Band gap
- CsSnBr2.01Cl0.99: 2.1 eV
- BiI0.3Br0.7: 0.2 eV
- Rb₂TeBr₆: 2.19 eV
- Cs2SnBr4.25Cl1.75: 3.33 eV
- Pb3.0SBr1.2I2.8: 2.26 eV
- Cs3Bi1.34Sb0.66Br9: 2.49 eV
- CsSn0.28Ge0.72Br3: 2.3 eV
- K₂PdBr₄: 1.82 eV
- BiSBr: 1.88 eV
- Cs₂TeBr₆: 2.2 eV